For CsAu, E_g = 2.5 eV. For Cs2Cd3Te4, the band gap is 2.45 eV.